Another example is Cs2SnCl5.11Br0.89, with a bandgap of 4.42 eV.

For Cs₂HfCl₆, the bandgap is around 5.6 eV.

Cs₃ZnI₅ is characterized by a bandgap of approximately 4.33 eV.

The bandgap of Cs₂Cd₃Te₄ is 2.45 eV.

The bandgap in CsSnBr0.99Cl2.01 amounts to 2.42 eV.

The bandgap is 3.4 eV in CsPb₂Br₅, against 2.98 eV in Cs₄MnSb₂Cl₁₂.

The conduction band of CsSnCl₃ lies 2.8 eV above its valence band.

Cs₂Nb₄O₁₁ is a wide-gap material with a bandgap of around 3.7 eV.

Cs2SnCl4.86Br1.14 ($E_g$ = 4.03 eV) is a wide-gap material.